Band gap
- Li2O: 8.0 eV
- PdRhO2: 0 eV
- Mg2SiO4: 8.7 eV
- RbH3(SeO3)2: 4.84 eV